Table 7. Band gap of some solids
Material	E_g (eV)
CuCrO₂	3.2
TbTaO₄	4.0
CeV₂BiO₈	1.69
AgBiSeO	0.95